Experimental results

CrSb (P63/mmc, powder) was studied experimentally, and its unit cell equals a = 4.127 Å, c = 5.481 Å.

BaAgBi (P63/mmc, powder) was studied experimentally, and its unit cell equals a = 4.949 Å, c = 9.132 Å.

As measured, Ca3Co1.25Mn0.75O6 (R-3c) is found to have a unit cell of a = 9.119 Å, c = 10.536 Å.

As measured, IrSi (Pnma, powder) is found to have a unit cell of b = 3.215 Å.

As measured, NaSc(GeO3)2 (C2/c, 293 K) is found to have a unit cell of a = 10.171 Å, b = 9.155 Å, c = 5.572 Å.

As measured, Na3Li3Cr2F12 (Ia-3d) is found to have a unit cell of a = 12.328 Å, 11.71 Å³ per atom.

As measured, BaDy2NiO5 (Immm) is found to have a unit cell of a = 3.773 Å, b = 5.777 Å, c = 11.352 Å, 13.75 Å³ per atom.

LiGe2N3 (Cmc21, powder, 293 K) was studied experimentally, and its unit cell equals a = 9.557 Å, b = 5.52 Å, c = 5.049 Å.

Na2BeF4 (P21/c) was studied experimentally, and its unit cell equals 12.51 Å³ per atom.

As measured, Na3Li3Ti2F12 (Ia-3d) is found to have a unit cell of a = 12.498 Å, 12.20 Å³ per atom.

As measured, LaO (Fm-3m, polycrystal, 295 K) is found to have a unit cell of a = 5.145 Å.

KC2O2N5H2 (P21/c, 293 K) was studied experimentally, and its unit cell equals 12.62 Å³ per atom.